Measured properties

[experimental] TiN (Fm-3m, film): Superconducting transition temperature of TiN with 78% of the Ti replaced by Nb, up from 4.2 K for pure TiN: value = 14.8 K
[experimental] Zn(FeO2)2 (Fd-3m): Néel temperature of ZnFe2O4, below which the Fe spins have long-range antiferromagnetic order with wave vector (1/2, 1, 0): value = 9.9 K
[experimental] In (I4/mmm, polycrystal): superconducting transition temperature of In with 2.002 at.% Sn (pure In: 3.40 K): value = 3.518 K
[experimental] NbB2 (P6/mmm, polycrystal): Superconducting transition temperature (midpoint of the resistive drop) of NbB2 with 90% of the Nb replaced by Mo; pure NbB2 showed no superconductivity: value = 6.91 K
[experimental] CeB6 (Pm-3m): Antiferroquadrupolar ordering temperature of Ce0.82La0.18B6, with 18% of Ce replaced by La, in an applied field of 1.5 T along [110] (a field raises this temperature): value = 2.91 K
[experimental] ErVO4 (I41/amd): Antiferromagnetic ordering temperature (approximate) of unsubstituted ErVO4, the Gd-free end of the Er1-xGdxVO4 series: value = 0.4 K
[experimental] La2CoMnO6 (P21/c, film, 15 nm): Ferromagnetic Curie temperature of a 15 nm thick Co-deficient (about La2Co0.8Mn1.2O6) film on LaAlO3(001), the same as that of a 4 nm film on that substrate: value = 232 K
[experimental] GdBi (Fm-3m, film, 5 nm, (111) face): Approximate Néel temperature (antiferromagnetic order), from the resistivity kink, of a 5 nm GdBi (111) film on BaF2, capped with BaF2; unchanged on thinning from 40 nm to 5 nm (bulk crystal 28 K): value = 30 K
[experimental] CeB6 (Pm-3m): Néel temperature (antiferromagnetic order) of Ce0.82La0.18B6, with 18% of Ce replaced by La, in an applied field of 1.5 T along [110]: value = 1.69 K
[experimental] VClO (Pmmn, nanostructure, 4 layers): Approximate temperature of an extra anomaly in the temperature dependence of the first Ag Raman mode of a 4-layer VOCl flake, not reported for the 5-, 12-, 18- and 66-layer flakes of the same study. The authors only tentatively link it to a magnetic compensation temperature; it is not the Neel temperature (about 80 K): value = 50 K
[experimental] La2CoMnO6 (P21/c, film, 66 nm): Ferromagnetic Curie temperature of a 66 nm thick Co-deficient (La2Co0.8Mn1.2O6) film on SrTiO3(001), the thickest of a series from 2.5 to 66 nm: value = 223 K
[experimental] Nd (P63/mmc, polycrystal): Néel temperature (antiferromagnetic order) of dhcp Nd with 16 at.% of the Nd replaced by La, down from 19 K in pure Nd: value = 14.1 K
[experimental] Fe3Ge (Pm-3m, powder): Ferromagnetic Curie temperature of cubic (L12) Fe3Ge after taking up interstitial nitrogen to Fe3GeN0.24; lowered from 736 K in the nitrogen-free crystal: value = 614 K
[experimental] VO2 (P42/mnm): Insulator-to-metal transition temperature (monoclinic M2 to rutile, loss of V-V pairing order), onset on heating, with 0.7% of V replaced by Al (nominal); raised from about 340 K in pure VO2: value = 343.5 K
[experimental] Mn3N2 (I4/mmm): Néel temperature of Mn3N2, below which it is antiferromagnetic: value = 927 K
[experimental] Eu(CoP)2 (I4/mmm, powder): Neel temperature of the antiferromagnetic (presumably helical) order of Eu in EuCo2P2 with 15% of Co replaced by Ni, down from 67.9 K undoped: value = 62.45 K